For GeNb₂, the bandgap is zero. NbB is a metallic conductor, and has no bandgap. Another example is Nb₃O₇F, with a bandgap of 3.39 eV. For Nb₂Pt, the bandgap is zero. For Nb₃Sn, the bandgap is zero. What is the bandgap of NbB₂? It has none, as it is a metal. Nb₅OPt₃ has a bandgap of 0 eV. It is a metal. The bandgap of Sr₂GaNbO₆ is 3.8 eV. Hf0.75Nb0.25 is a metal (E_g = 0 eV). GaNb₄Se₈'s bandgap is 0.12 eV.